Laboratory data

InN (P63mc, film): Mg acceptor level in InN, height above the valence band maximum (approximate), from the shift of the Mg-related emission below the band-to-band emission | measured | value 60 meV
LaTiO3 (Pnma, film): Arrhenius activation energy of the hole concentration (from resistivity and thermopower; evidence of an open Mott gap, not the gap itself) in a coherent pseudocubic (001) LaTiO3 film under +0.58% (tensile) biaxial misfit strain on NdScO3 | measured | value 63 meV
ZnO (P63mc): Photon energy (not a shift) of the low-temperature near-band-edge emission line I4, from excitons bound to the neutral donor formed by hydrogen on an oxygen site (H_O) in ZnO, at trace hydrogen content | measured | value 3362.8 meV
GaP (F-43m): Binding energy of the Cd acceptor (Cd on a Ga site) in GaP: height of its level above the valence-band maximum, positive into the gap (±1 meV) | measured | value 102.5 meV
PbSe (Fm-3m, film, 295 K): Increase of the room-temperature band gap of PbSe when 11% of Pb is replaced by Ge (alloy minus PbSe, annealed epitaxial films) | measured | value 42 meV
Si (Fd-3m): Ground-state ionization energy of the substitutional In acceptor in Si, i.e. its level above the valence-band top | measured | value 155 meV
GaN (P63mc, film): Binding energy of a hole at the isoelectronic phosphorus trap (P on the N site) in P-implanted GaN, that is, the depth of the level above the valence band edge. Approximate, from thermal quenching of the P-bound exciton emission after a 30 s anneal (168 meV after 20 s) | measured | value 180 meV
PbSe (Fm-3m, film, 295 K): Increase of the room-temperature band gap of PbSe when 17% of Pb is replaced by Ge (alloy minus PbSe, annealed epitaxial films) | measured | value 55 meV
MnTe (P63/mmc, polycrystal, 150 K): Incipient magnon (spin-wave) gap opened at the zone centre of MnTe by a nominal 1% Li, at 150 K; the lowest magnon of undoped MnTe is ungapped | measured | value 5 meV
FeSi (P213): Bulk transport gap of FeSi under a pressure of 0.9 GPa (the gap itself, not a shift), from R = R0 exp(gap/2kT) between 70 and 160 K; it widens with further pressure up to about 7 GPa | measured | value 57 meV
GaN (P63mc, film): Ionisation energy of the sulfur donor in wurtzite GaN (depth of the level below the conduction band edge, positive downward), 48 +/- 10 meV, for dilute implanted S (peak electron density about 5e18 cm-3) | measured | value 48 meV
PdSe2 (Pbca): Activation energy of electron conduction in n-type PdSe2 with trace Sb (roughly 20 ppm, partly compensated by Ir): upper end of the 108-113 meV range from resistivity and Hall data. It may approximate the Sb donor depth below the conduction band minimum, though hopping is not excluded and the Sb site is unknown | measured | value 113 meV